Mn3As2H24S8N12 (P2/c, 293 K) was studied experimentally, and its unit cell equals 11.45 Å³ per atom.

As measured, HoInAu2 (Fm-3m) is found to have a unit cell of a = 6.87 Å, 20.27 Å³ per atom.

CsAgSe4 (P212121) was studied experimentally, and its unit cell equals a = 5.855 Å, b = 9.09 Å, c = 13.885 Å, 30.79 Å³ per atom.

C12H6N2O2S (P21/c, 120 K) was studied experimentally, and its unit cell equals a = 4.43 Å.